Values from experiment

When In2Se3 (R3m, alpha, layered rhombohedral (3R), photoluminescence) is measured, the band gap is 1.4 eV.